Consider CeTi2O6, which has a band gap of approximately 2.7 eV.

Ce(AgGe)2 has a band gap of 0 eV. It is a metal.

Ce4Sb3 has no band gap: it is a metal.

Ce3PdIn11 is a metallic conductor, and has no band gap.

CeRh2As2 is a metallic conductor, and has no band gap.

CeNi2 is a metal ($E_g$ = 0 eV).

CeCu2Si2 is a metal ($E_g$ = 0 eV).

Cerium(III) oxide is a semiconductor. Its band gap is 2.4 eV.

CePt2In7 is a metallic conductor, and has no band gap.

The band gap of CeRhSi3 is 0 eV, as it is metallic.